{"formula": "CaNi2Zn3 (P6/mmm, 298 K)", "source": "experimental", "unit cell": "a = 8.98 Å, c = 4.07 Å"}
{"formula": "Ti4MnBi2 (I4/mcm, powder, tetragonal V4SiSb2-type, 300 K)", "source": "experimental", "unit cell": "a = 10.49 Å, c = 4.99 Å"}
{"formula": "C10H5ClO3 (P-1, 4-layer polytype, 100 K)", "source": "experimental", "unit cell": "a = 3.82 Å, b = 5.97 Å, c = 18.39 Å"}
{"formula": "H18SO12 (Cc)", "source": "experimental", "unit cell": "9.6 Å³ per atom"}
{"formula": "Rh3Se8 (R-3)", "source": "experimental", "unit cell": "a = 8.49 Å, c = 10.2 Å, 19.3 Å³ per atom"}
{"formula": "Ba3Nb2ZnO9 (Pm-3m)", "source": "experimental", "unit cell": "a = 4.09 Å"}
{"formula": "Cr5B3 (I4/mcm)", "source": "experimental", "unit cell": "a = 5.46 Å, c = 10.64 Å, 9.9 Å³ per atom"}
{"formula": "Li0.5CoO2 (P2/m)", "source": "experimental", "unit cell": "a = 4.87 Å, b = 2.81 Å, c = 5.06 Å"}
{"formula": "C10H11ClO2 (P-1, 296 K)", "source": "experimental", "unit cell": "10.1 Å³ per atom"}
{"formula": "Na2H6PtO6 (P-3)", "source": "experimental", "unit cell": "a = 5.8 Å"}
{"formula": "C30H18Cd3O23 (C2, 293 K)", "source": "experimental", "unit cell": "13.6 Å³ per atom"}
{"formula": "C8H4N2 (P21/c, 293 K)", "source": "experimental", "unit cell": "a = 3.87 Å, b = 7.08 Å, c = 12.13 Å"}
{"formula": "Ba3Cr2O8 (R-3m, powder, hexagonal (rhombohedral) high-temperature phase, hexagonal setting, 200 K)", "source": "experimental", "unit cell": "a = 5.73 Å, c = 21.37 Å"}
{"formula": "VCl3 (R-3, film, 1 layer, 4.3 K)", "source": "experimental", "unit cell": "a = 5.96 Å"}
{"formula": "NbReSi (Ima2, orthorhombic FeSiTi-type, Ima2 setting, 300 K)", "source": "experimental", "unit cell": "a = 6.92 Å, b = 11.67 Å, c = 6.69 Å"}
{"formula": "NaV3H6S2O14 (R-3m, 16 K)", "source": "experimental", "unit cell": "a = 7.28 Å, c = 16.75 Å, 9.8 Å³ per atom"}
{"formula": "Sr3NaNbO6 (R-3c)", "source": "experimental", "unit cell": "a = 9.79 Å, c = 11.61 Å"}
{"formula": "RbNa2BO3 (Pmmn)", "source": "experimental", "unit cell": "a = 5.68 Å, b = 6.13 Å, c = 5.55 Å, 13.8 Å³ per atom"}
{"formula": "NaSbS2 (C2/c)", "source": "experimental", "unit cell": "a = 8.23 Å, b = 8.25 Å, c = 6.84 Å"}
{"formula": "C11H7ClO3 (P-1, 100 K)", "source": "experimental", "unit cell": "10.5 Å³ per atom"}
{"formula": "Ce5Sn3 (I4/mcm)", "source": "experimental", "unit cell": "a = 12.58 Å, c = 6.2 Å, 30.7 Å³ per atom"}
{"formula": "CoSn2 (I4/mcm, 295 K)", "source": "experimental", "unit cell": "c = 5.46 Å"}
{"formula": "Na0.71CoO2 (P63/mmc, hexagonal layered)", "source": "experimental", "unit cell": "a = 2.83 Å, c = 10.97 Å"}
{"formula": "PrPt2B2C (I4/mmm, tetragonal body-centred borocarbide)", "source": "experimental", "unit cell": "a = 3.84 Å, c = 10.76 Å"}
{"formula": "SrLaI4 (C2/c, 293 K)", "source": "experimental", "unit cell": "c = 7.42 Å"}
{"formula": "YNiSn (Pnma)", "source": "experimental", "unit cell": "a = 7.13 Å, b = 4.45 Å, c = 7.67 Å, 20.3 Å³ per atom"}
{"formula": "K2ReI6 (Pc, 295 K)", "source": "experimental", "unit cell": "38.7 Å³ per atom"}
{"formula": "C14H18Au2Cl4N2 (C2/m, 298 K)", "source": "experimental", "unit cell": "a = 17.77 Å, b = 6.84 Å, c = 8.37 Å"}
{"formula": "BaTmFeCuO5 (P4mm)", "source": "experimental", "unit cell": "a = 3.86 Å, c = 7.64 Å"}
{"formula": "SrBi3 (Pm-3m, powder, AuCu3 structure, 300 K)", "source": "experimental", "unit cell": "a = 5.04 Å"}
{"formula": "Ag0.82Sb1.18Te2.18 (Fm-3m)", "source": "experimental", "unit cell": "a = 6.08 Å"}
{"formula": "CoNi2Sn2S2 (R-3m)", "source": "experimental", "unit cell": "a = 5.43 Å, c = 13.21 Å"}